Consider SmTaO4, which has a band gap of about 3.68 eV. BiCoO3 has a band gap of around 1.7 eV. CoCr2O4 has a 2.5 eV band gap. LiNiPO4 is known to have a band gap of around 5.1 eV. It takes 4.6 eV to lift an electron across the band gap of LiCoPO4. Consider NaSbO3, which has a band gap of about 3.6 eV.